Gap
- Cs3Bi1.34Sb0.66Br9: 2.49 eV
- Sr₃AlSb₃: 0.7 eV
- InSb₂Se₄Br: 1.35 eV
- GaSb: 0.7 eV
- Cs₃Sb₂I₉: 2.04 eV
- YbOs₄Sb₁₂: 0 eV
- La₂Sb: 0 eV
- Sn₃Sb₂: 0 eV
- La₄FeSb₂S₁₀: 1.0 eV
- Ca₅Ga₂Sb₆: 0.43 eV